Values from experiment

In the laboratory, NaLuS2 (R-3m) shows a unit cell of a = 3.89 Å. According to lab measurements, LaCO3F (P-62c, powder, hexagonal bastnäsite, 298 K) has a unit cell of a = 7.19 Å, c = 9.83 Å. In the laboratory, Gd2TeI2 (R-3m, powder) shows a unit cell of a = 4.32 Å, c = 31.74 Å. According to lab measurements, Ca2MnO4 (I41/acd, powder) has a unit cell of a = 5.19 Å, c = 24.08 Å. According to lab measurements, MnSnB2O6 (R-3) has a unit cell of a = 4.78 Å, c = 15.38 Å, 10.1 Å³ per atom. In the laboratory, GdPt2 (Fd-3m) shows a unit cell of a = 7.63 Å, 18.5 Å³ per atom. According to lab measurements, Ba2SiSe4 (P21/m) has a unit cell of a = 9.18 Å, b = 7.03 Å, c = 6.87 Å. In the laboratory, BeBr2 (Ibam) shows a unit cell of a = 5.57 Å, b = 10.4 Å, c = 5.54 Å, 26.8 Å³ per atom. According to lab measurements, Tm2FeAl4Ge2 (I4/mmm, polycrystal) has a unit cell of a = 4.1 Å. In the laboratory, Th3Si2 (P4/mbm) shows a unit cell of a = 7.83 Å, c = 4.15 Å, 25.5 Å³ per atom. In the laboratory, Li0.9Mg0.05NbO3 (R3c, doped, ferroelectric R3c) shows a unit cell of a = 5.15 Å, c = 13.87 Å. In the laboratory, CrH6C6S2N4 (P212121, 295 K) shows a unit cell of a = 9.09 Å, b = 9.17 Å, c = 12.69 Å, 13.9 Å³ per atom. According to lab measurements, Nd3Si2S8I (C2/c) has a unit cell of 23.5 Å³ per atom. According to lab measurements, CaLi2Sn (Fm-3m) has a unit cell of a = 6.94 Å. According to lab measurements, LaBr2 (P63/mmc) has a unit cell of a = 4.1 Å, c = 13.9 Å, 33.7 Å³ per atom. According to lab measurements, RbAu3Se2 (P-3m1) has a unit cell of c = 5.22 Å.